Laboratory data

formula, source, unit cell
Cs3Fe2F9 (P-62c), experimental, "a = 6.345 Å, c = 14.82 Å, 18.45 Å³ per atom"
Ba6Lu2W3O18 (R-3m), experimental, "a = 5.849 Å, c = 42.565 Å, 14.50 Å³ per atom"
TbGe2Rh2 (I4/mmm), experimental, "a = 4.114 Å, c = 10.3 Å, 17.43 Å³ per atom"
YbRh6Si4 (P-6m2), experimental, "a = 6.96 Å, c = 3.72 Å"
Cd5Au3 (I4/mcm), experimental, "a = 10.728 Å, c = 5.352 Å, 19.25 Å³ per atom"
"Ti2CoS4 (C2/m, powder)", experimental, b = 3.404 Å
"CoTeMoO6 (P21212, 298 K)", experimental, "a = 5.062 Å, b = 5.243 Å, c = 8.846 Å, 13.04 Å³ per atom"
"NdPt (Cmcm, polycrystal)", experimental, b = 10.769 Å